Consider Bi₃O₄Cl, which has a bandgap of approximately 2.8 eV.

Bi₁₂SnO₂₀ has a bandgap of 2.86 eV.

The bandgap of BiLi is 0 eV, as it is metallic.

The bandgap of Ba₂FeBiS₅ is 1.28 eV.

BiI₃ is characterized by a bandgap of about 1.7 eV.

ErV₂BiO₈ is known to have a bandgap of 2.63 eV.